Table 7. Bandgap of some solids
Material	E_g (eV)
Na0.75Cu0.25In5S8	1.85
CsInSe₂	2.81